NaHfCuSe3 exhibits a gap of around 1.3 eV.

The conduction band of KHfCuSe3 lies 1.3 eV above its valence band.

What is the gap of HfZr2? It has none, as it is a metal.

The conduction band of NaHfCuS3 lies approximately 1.5 eV above its valence band.

Hf2Rh has no gap: it is a metal.

What is the gap of HfOs2? It has none, as it is a metal.